compound, source, value [10^5 °C]
"SrTiO3 (Pm-3m): Curie-Weiss constant C in permittivity = C/(T - T0) of paraelectric SrTiO3 with 20, 25 or 30% of the Sr replaced by Pb (approximate, similar for all three compositions)", experimental, 1